Measured properties

- TiO2 (Pbca, brookite, 298 K): standard entropy (measured) 53 J/(mol K)
- As2O3 (P21/c, 298.15 K): standard entropy (measured) 113 J/(mol K)
- TiBr3 (R-3, 298.15 K): standard entropy (measured) 177 J/(mol K)
- Ag2MoO4 (Fd-3m, 298.15 K): standard entropy (measured) 221 J/(mol K)
- MgH2 (P42/mnm, 298.15 K): standard entropy (measured) 31 J/(mol K)
- CaNaPO4 (Pna21, powder, beta, orthorhombic low-temperature phase, 298 K): standard entropy (measured) 137 J/(mol K)
- Mn2P (P-62m, 298.15 K): standard entropy (measured) 91 J/(mol K)
- NiSO4 (Cmcm, 298.15 K): standard entropy (measured) 101 J/(mol K)